Mg2SiO4 (Pnma) | experimental | elastic constant C12 73.8 GPa